Ti₄MnBi₂ is a metal, with no bandgap.

The bandgap of TiO₂ (rutile) is about 3.0 eV.

For FeTi, the bandgap is zero.

The accepted value for the bandgap of Th₃As₄ is 0.43 eV.

IrSi₃Th has no bandgap: it is a metal.

Ba₂ThCu₂S₅ is a semiconductor whose bandgap is about 1.86 eV.